Bandgap
- PrCu2Si2: 0 eV
- Li2IrSi3: 0 eV
- La3Pd4Si4: 0 eV
- Tl4SiSe4: 1.7 eV
- SiAs: 1.45 eV
- Zn2SiO4: 5.4 eV